La3TaO7 ($E_g$ = 4.6 eV) is a wide-gap material. BaSr2Sc2Cu2S2O5 has a wider bandgap (3.21 eV) than CuRhO2 (1.9 eV). It takes 0.3 eV to lift an electron across the bandgap of Pr0.5Sr0.5MnO3. How wide is the bandgap in tin monoxide? It's 0.7 eV. It takes 4.85 eV to lift an electron across the bandgap of sodium bromate (NaBrO3). Disodium molybdate is a wide-gap material whose bandgap is approximately 4.57 eV. Na3BiO4 has a 2.61 eV bandgap. What is the bandgap of La2O2SO4? It is around 5.3 eV. The conduction band of Pr4Se3O4 lies 1.87 eV above its valence band.